The conduction band of Cs2HgGe3S8 lies 3.27 eV above its valence band.

The conduction band of Cs2HgSe2(H2O)2 lies 2.4 eV above its valence band.

The conduction band of Hg2TeBr3 lies about 2.03 eV above its valence band.

Hg5Tl7 has a bandgap of 0 eV. It is a metal.

Mercuric chloride (HgCl2) is a wide-gap material. Its bandgap is around 4.4 eV.

The valence and conduction bands of mercury selenogallate (HgGa2Se4) are separated by 1.95 eV.

It takes about 3.0 eV to lift an electron across the bandgap of CsHgBr3.

Take the bandgap of Hg4BiS2Cl5 to be around 2.52 eV.

Tl2SnHgSe4 possesses a bandgap of around 1.26 eV.

With a bandgap of approximately 0.4 eV, Hg2GeTe4 is a narrow-gap material.